Values from experiment

[experimental] GdSb (Fm-3m, at 1 K, by angle-resolved photoemission, on a (001) surface): band topology = trivial
[experimental] AlPt (P213, at about 20 K, by angle-resolved photoemission, on a cleaved crystal): band topology = touching
[experimental] CeAs (Fm-3m, in the paramagnetic state, at 60 K, by soft x-ray photoemission, on a single crystal): band topology = trivial